{"formula": "GaN (P63mc, film): Rise of the band gap of wurtzite Ga1-xMnxN per 1% of Ga replaced by Mn, from the A-exciton shift against the GaN buffer at low temperature; linear fit for x up to 0.87%, uncertainty 2.6 (positive = gap widens)", "source": "measured", "value [meV per % Mn]": 27.4}